Cu0.8Ag0.2In5S8
Band gap: 1.34 eV

AgInO2
Band gap: 1.92 eV